Reported measurements

[lab-measured] Gd3Co0.85Ni1.15 (C2/m): unit cell = a = 13.405 Å, b = 3.789 Å, c = 9.537 Å
[lab-measured] Ni3Sn (Pm-3m): unit cell = a = 3.735 Å, 13.03 Å³ per atom